The gap of lanthanum gallate is 4.4 eV.

The gap in SrSn0.8Al0.2O3 amounts to around 4.0 eV.

Another example is Sr2CaTeO6, with a gap of about 3.75 eV.

Another example is Sr3GeOS4, with a gap of 4.1 eV.